The forbidden gap in LaTaON2 amounts to approximately 2.0 eV.

Nb4N3 has no forbidden gap: it is a metal.

Na2H3C3N3O4 is an insulator with a forbidden gap of 5.06 eV.

Another example is SrSi2O2N2, with a forbidden gap of about 5.88 eV.

Si4Al2O2N6 is characterized by a forbidden gap of approximately 6.2 eV.

Zn2NF has a 2.8 eV forbidden gap.